Some typical values of the band gap are 3.85 eV for BiPO4 (P21/c), 2.12 eV for P2Pd3S8, 0.9 eV for germanium monophosphide (GeP) and 1.3 eV for LiCdP.